Table 6. Bandgap of some solids
Material	$E_g$ (eV)
Ba2ScSbO6	4.2
Ba2CoWO6	2.46
Ba0.5Sr0.5Nb2O6	3.4
Ba4Hf1.056Zr2.944S12	1.88
Ba0.999Eu0.001ClI	6.26
BaGa2GeS6	3.26